Some typical values of the forbidden gap are 3.06 eV for praseodymium orthovanadate (PrVO4), 3.66 eV for Lu0.5Tm0.5VO4, 0 eV for potassium vanadium antimonide (KV3Sb5) and 0 eV for V3Re.